Table 4. Bandgap of some solids
Material	Eg (eV)
BaYSi4N7	4.9
Li2In2SiSe6	2.54